$E_g$(Bi₄MoWO₁₂) = 2.59 eV.

The band gap of AgBiO₃ is 0.87 eV.

Bi₄O₅I₂ exhibits a band gap of 2.18 eV.

Bi₁₂TiO₂₀ is a wide-gap material. Its band gap is 3.1 eV.

Rb₃Bi₂Br₉ ($E_g$ = 2.62 eV) is a semiconductor.

The valence and conduction bands of AgBi(PSe₃)₂ are separated by approximately 1.4 eV.

The band gap in Ag₂BiO₃ amounts to 1.25 eV.

Bi0.6Sb1.4Te3 possesses a band gap of 0.18 eV.

Ba₂LaBiO₆ has a band gap of around 1.6 eV.

Ag0.65Bi0.45I2 is a semiconductor. Its band gap is about 1.5 eV.